Sr2PbO4
Bandgap: 1.75 eV

Pb2.2Sn0.8O4
Bandgap: 2.5 eV